| Compound | Energy gap (eV) |
|---|---|
| lithium selenoindate (LiInSe2) | 2.86 |
| LiAsSe2 | 1.06 |
| Li2BaSnSe4 | 2.18 |
| Li2BaSnS4 | 3.07 |